CeRhSn2
Forbidden gap: 0 eV

CeNi2
Forbidden gap: 0 eV

KCeSiS4
Forbidden gap: 2.68 eV

Cs2NaLu0.995Ce0.005Br6
Forbidden gap: 6.46 eV

CeORuP
Forbidden gap: 0 eV

CeCoSi3
Forbidden gap: 0 eV